AgHgAsS₃
Energy gap: 1.9 eV

HgBi₂S₄
Energy gap: 1.41 eV

Hg₃AsS₄Cl
Energy gap: 2.41 eV

Cd0.2995Hg0.7005Te
Energy gap: 0.23 eV

BaHgSe₂
Energy gap: 1.56 eV

Cs₂HgSe₂
Energy gap: 2.9 eV

HgBr₂
Energy gap: 3.6 eV

HgS
Energy gap: 2.0 eV

Cs4HgSe4HO0.5
Energy gap: 1.7 eV

Cu₂HgSnSe₄
Energy gap: 0.17 eV